Table 5. Band-gap energy of some solids
Material	E_g (eV)
BaPt4Ge12	0
ZrGeTe4	0.5